The band gap of PtNb is 0 eV, as it is metallic.

Nb3Rh is a metal, with no band gap.

Pb3MgNb2O9 is a wide-gap material whose band gap is 3.41 eV.

For CuNbO3 (monoclinic), the band gap is 2.0 eV.